Some typical values of the band gap are 2.7 eV for K2Hg3Ge2S8, 9.6 eV for K2SiF6, 5.11 eV for KCdCO3F, 0.14 eV for KHgAs, 1.83 eV for K2PdCl4 and 5.4 eV for KSc(SeO3)2.